Reported measurements

## BaF2 (Fm-3m, at 589.3 nm): Piezo-optic constant q44 at 589.3 nm: change of 1/n^2 for light polarised along the stress minus that across it, per unit uniaxial stress (tension positive), for stress along [111], or along [110] viewed along [001]
Lab-measured results
value: 1.06 1e-12 1/Pa

## CdTe (F-43m, powder, 294 K): Linear compressibility of the lattice constant of zinc-blende CdTe, -(1/a)(da/dP), at zero pressure and room temperature (positive: the lattice shrinks under hydrostatic pressure); Murnaghan fit over 0.4-3.1 GPa
Lab-measured results
value: 7.4 1e-12 1/Pa